Na2Ga2GeS6 possesses an energy gap of 3.29 eV.

Cu2ZnSn0.3Ge0.7S4 (E_g = 1.98 eV) is a semiconductor.

LiPd2Ge has an energy gap of 0 eV. It is a metal.

Cu0.635Ga0.62Ge0.375S2 has a 2.29 eV energy gap.

Ge2Ir2La has an energy gap of 0 eV. It is a metal.

The energy gap of Sr18Ge9O5S31 is about 3.61 eV.

With an energy gap of about 0.71 eV, Mg2Ge0.8Si0.2 is a semiconductor.

It takes approximately 1.15 eV to lift an electron across the energy gap of ZnGeAs2.

Pb2Ge(SeO3)4 is a wide-gap material whose energy gap is 4.1 eV.

GeAs2 is known to have an energy gap of about 1.06 eV.